The forbidden gap is 1.7 eV for KHfCuS3, 2.92 eV for KAg2PS4, 3.02 eV for LiLa3GeS7, 3.1 eV for LaOCuS, 1.65 eV for CuBiS2, 2.7 eV for silver thiogallate (AgGaS2), 0.53 eV for copper iron sulfide, 1.63 eV for bismuth sulfide iodide (BiSI), 1.2 eV for InCuSeS and 0.9 eV for thallium monosulfide.